| Material | Band-gap energy (eV) |
|---|---|
| TmNiSb | 0.26 |
| Ni3Al | 0 |